For Cr3B4, the bandgap is zero.

CePt3B is a metallic conductor, and has no bandgap.

Boron trioxide (B2O3) exhibits a bandgap of around 9.0 eV.

For Nb5SiB2, the bandgap is zero.

CaLiAu is metallic, so its bandgap is 0 eV.

The conduction band of K2Au4CdS4 lies 2.79 eV above its valence band.

For Yb3In3Ge2Au, the bandgap is zero.

Au5Ba has a bandgap of 0 eV. It is a metal.

AuTl is a metal, with no bandgap.

What is the bandgap of Au2Bi? It has none, as it is a metal.